Band gap
- Cd2Hg2Br2S2: 2.41 eV
- Ba2CdTeO6: 3.3 eV
- CdSiAs2: 1.55 eV
- Ca2CdP2: 1.98 eV
- Rb2CdP2Se6: 2.58 eV
- CdMo6S8: 0 eV